The bandgap is 0 eV for YbMo6Se8, 4.6 eV for Ge0.969Ga0.026Mo0.005O2, 2.63 eV for Ag2Mo2O7 and 0 eV for KMo6S8.